Laboratory data

formula, source, value [mT]
"CdSiP2 (I-42d, along c, 77 K): Hyperfine splitting (magnitude, magnetic field along c) from each of the four equivalent 31P neighbours that share the unpaired spin of an isolated neutral Cu acceptor replacing Cd in CdSiP2; trace Cu, at 77 K", measured, 5.1